With a gap of 1.5 eV, Sm₂Mn₃Sb₄S₁₂ is a semiconductor. Consider lutetium manganite (LuMnO₃), which has a gap of 1.1 eV.